Some typical values of the bandgap are 3.1 eV for Ti0.95Sb0.05O2 and 3.1 eV for Bi₄Ti₃O₁₂.